Li2La2Ti3O10 exhibits a bandgap of around 3.64 eV. For LaS0.254Se0.746F, the bandgap is 2.28 eV.